Bandgap
- BiMnVO5: 1.8 eV
- V3Re7: 0 eV
- nickel orthovanadate: 2.29 eV
- GaV: 0 eV
- praseodymium vanadate: 3.06 eV
- TaV2: 0 eV